| Material | Bandgap (eV) |
|---|---|
| rubidium iodate (RbIO3) | 4.0 |
| iron sesquioxide | 2.2 |
| Ni(HO)2 | 3.5 |
| CsAu(IO3)4 | 2.6 |
| dipraseodymium trioxide | 3.8 |
| BiOBr0.625I0.375 | 1.84 |